Bi3Rh is a metal ($E_g$ = 0 eV). Zr4Rh2O is a metallic conductor, and has no forbidden gap. The forbidden gap of LaRh3 is 0 eV, as it is metallic. RhZr2 is a metallic conductor, and has no forbidden gap.